Task: give the experimental result for LiH6C3O6S (P-1, 295 K).
Answer: unit cell 9.38 Å³ per atom

Q: What unit cell has been measured for NaHfCuSe3 (Pnma)?
A: a = 13.46 Å, b = 3.828 Å, c = 10.247 Å, 22.00 Å³ per atom.

Q: What unit cell has been measured for VClO (Pmmn, powder)?
A: a = 3.295 Å.

Q: What unit cell has been measured for SrSnP2O8 (C2/c, 293 K)?
A: 13.23 Å³ per atom.

Q: What unit cell has been measured for Pr2MoO6 (I-4c2, 295 K)?
A: a = 5.696 Å, c = 31.68 Å, 14.28 Å³ per atom.

Q: What unit cell has been measured for C4H3ClO (P-1, 150 K)?
A: 11.51 Å³ per atom.

Task: give the experimental result for Cr2O3 (R-3c, powder).
Answer: unit cell a = 4.959 Å, c = 13.593 Å

Q: What unit cell has been measured for C21H18O7 (P1, 293 K)?
A: 10.02 Å³ per atom.

Q: What unit cell has been measured for ThCu2P2 (P-3m1)?
A: a = 4.028 Å, c = 6.469 Å.

Task: give the experimental result for SiP2H18C6O2F4 (P21/c, 120 K).
Answer: unit cell 9.30 Å³ per atom

Task: give the experimental result for Nb2SC (P63/mmc, powder, 293 K).
Answer: unit cell a = 3.279 Å, c = 11.49 Å

Q: What unit cell has been measured for Eu4Ir (I41/amd)?
A: a = 9.326 Å, c = 8.572 Å, 37.28 Å³ per atom.

Task: give the experimental result for Tb3Mn3Ga2Si (P-62m).
Answer: unit cell a = 6.99 Å, c = 4.274 Å, 20.09 Å³ per atom

Task: give the experimental result for Ag2H8C5N4O4 (C2/c, 190 K).
Answer: unit cell 10.45 Å³ per atom

Task: give the experimental result for SrHoCuSe3 (Pnma, powder).
Answer: unit cell b = 4.084 Å

Q: What unit cell has been measured for K2GaP2 (P21/c)?
A: 29.16 Å³ per atom.

Q: What unit cell has been measured for Sb2SNF11 (P21/c)?
A: 16.63 Å³ per atom.

Q: What unit cell has been measured for Th2N2Sb (I4/mmm)?
A: a = 4.049 Å, c = 13.57 Å.

Q: What unit cell has been measured for Na2SrVP2O9 (Pnma)?
A: a = 10.648 Å, b = 6.622 Å, c = 10.254 Å, 12.05 Å³ per atom.

Q: What unit cell has been measured for HfV2 (Fd-3m, polycrystal, 295 K)?
A: a = 7.382 Å.

Task: give the experimental result for SrLiB3S6 (Cc).
Answer: unit cell 20.75 Å³ per atom

Task: give the experimental result for RbHoSe2 (R-3m, 153 K).
Answer: unit cell a = 4.187 Å, c = 23.652 Å

Q: What unit cell has been measured for Li2ZrO3 (C2/c, powder)?
A: a = 5.422 Å, b = 9.022 Å, c = 5.419 Å.

Q: What unit cell has been measured for C8H7N3O3S (P-1, 293 K)?
A: 11.04 Å³ per atom.